composition, source, value [ratio]
"Cu (Fm-3m): Maximum anisotropy of the surface free energy of Cu: ratio of the highest to the lowest surface energy over all face orientations, from the equilibrium shape of annealed crystallites", measured, 1.02